Thorium(IV) phosphide (Th3P4) possesses a band gap of 0.43 eV. CuTh2 has no band gap: it is a metal. ThAl3 has a band gap of 0 eV. It is a metal. ThTl3 is metallic, so its band gap is 0 eV. In2Mo6Te6 is metallic, so its band gap is 0 eV. For Sr2Ni0.8Zn0.2TeO6, the band gap is 3.76 eV.